## Sr2CaWO6 (P21/c, powder): Lowest Sr fraction x in (Ba1-xSrx)2CaWO6 at which the room-temperature structure is still the monoclinic P21/n of Sr2CaWO6, so up to 40% of the Sr can be replaced by Ba without a change of space group; with more Ba it is I2/m (x = 0.5 to 0.3), then I4/m (x = 0.2 to 0.1), then cubic Fm-3m (x = 0)
Experimental results
value: 0.6 Sr fraction x of the A site